Reported measurements

[measured] NbGe2 (P6422, polycrystal, 1170 K): Solubility limit of Ti substituting for Nb in hexagonal (C40) NbGe2 at 1170 K: the solid solution extends from pure NbGe2 up to this Ti content, counted over all atoms (20 at.% is about 60% of the Nb sites): value = 20 at.% Ti